InSe is a semiconductor. Its band gap is 1.25 eV. It takes 0.5 eV to lift an electron across the band gap of Eu₃InP₃. LiIn₂CuSe₄ is known to have a band gap of 1.5 eV. What is the band gap of Ga0.75In0.25Sb? It is 0.5 eV. NaInO₂ has a band gap of 3.9 eV. The band gap of Ce₃PtIn₁₁ is 0 eV, as it is metallic.